The accepted value for the bandgap of Ga2O3 (β) is approximately 4.85 eV. Going from BiCuOS0.5Se0.5 to TiO2 (rutile), the bandgap rises from 0.89 eV to 3.0 eV. ZnO is known to have a bandgap of approximately 3.35 eV.